Bandgap
- Ti2S: 0 eV
- Li2PbSiS4: 2.51 eV
- CsInSnS4: 2.92 eV
- BiCuOS0.5Se0.5: 0.89 eV